For Ge0.969Ga0.026Mo0.005O2, E_g = 4.6 eV. FeGeU has no band gap: it is a metal.